Gap
- Eu(CdSb)2: 0.52 eV
- AgCd2GaSe4: 1.7 eV
- Zn0.92Cd0.08Se: 2.61 eV
- CdSe0.4Te0.6: 1.4 eV
- CdTm2S4: 2.4 eV
- Cd0.56Mg0.44Se: 2.7 eV